Tl2Hg3Te4 and Tl4CdI6 have band gaps of 0.9 and 2.8 eV, respectively. Thallium thiogallate (TlGaS2) has a band gap of about 2.45 eV. AgTlTe2 is characterized by a band gap of 0.6 eV. Tl2CdGeSe4 is a semiconductor with a band gap of 1.71 eV. TlSbP2Se6 has a 1.68 eV band gap.